Measured properties

formula	value (experimental) [kbar/K]
ZnO (P63mc, polycrystal): temperature derivative of the adiabatic bulk modulus, dBs/dT, near 25 °C	-0.129